How wide is the bandgap in Mn₃As₂H₂₆S₈N₁₀? It's approximately 2.46 eV. Zn₂BHO₄'s bandgap is 5.33 eV.